Table 6. Energy gap of some solids
Material	Eg (eV)
NbO2F	3.2
Nb2O5	3.4